With a band gap of 2.06 eV, strontium iron niobate is a semiconductor.

SrCdSiS4 ($E_g$ = 3.61 eV) is a wide-gap material.

The conduction band of SrLa2Ti3O10 lies around 3.14 eV above its valence band.

Strontium hexaboride (SrB6) has a 1.0 eV band gap.

For SrSiN2, $E_g$ = 4.2 eV.

With a band gap of 2.8 eV, Cu2SrGeS4 is a semiconductor.